| Crystal | Bandgap (eV) |
|---|---|
| copper disulfide (CuS₂) | 0 |
| copper(I) oxide | 2.1 |
| cuprous azide (CuN₃) | 4.17 |
| LaNi₄Cu | 0 |
| Cu₆Si₆O₁₈ | 3.52 |
| Cu0.75Ag0.2InTe2 | 0.93 |
| Cu₃TiO₄ | 2.15 |
| BaCu₃InS₄ | 2.02 |
| Ba(CuSe)₂ | 1.63 |
| CsCuTeS₃ | 2.15 |